| Compound | $E_g$ (eV) |
|---|---|
| Cu2MgSiS4 | 3.2 |
| LaCuOTe | 2.31 |
| CuB2O4 | 4.0 |
| LaCu2Si2 | 0 |